Band gap
- Rb2Gd4Cu4S9: 1.94 eV
- GdTe: 0 eV
- Gd2SiO5: 5.95 eV
- Gd3Ga5O12: 5.7 eV
- Gd4O4Se3: 1.46 eV
- Gd2S3: 2.55 eV
- Gd2O3: 5.3 eV
- Cu3GdS3: 1.62 eV
- Gd2SeO2: 3.6 eV
- Gd3WO6Cl3: 3.65 eV